The accepted value for the band gap of Cd0.37Zn0.63Se is 2.23 eV. It takes approximately 1.45 eV to lift an electron across the band gap of Cu2CdGeS0.8Se3.2. BaPd(SeO3)2 is a semiconductor with a band gap of around 2.15 eV. CsCdGdSe3 is a semiconductor with a band gap of approximately 2.6 eV. HfS0.8Se1.2's band gap is 1.54 eV. Ag2BaGeSe4 is a semiconductor. Its band gap is 1.57 eV. Pb0.6Ge0.4Se and Ba2MnO2Ag1.86Se2 have band gaps of 0.4 and 1.18 eV, respectively. CoSe2 has no band gap: it is a metal. Consider TlBiP2Se6, which has a band gap of 1.23 eV.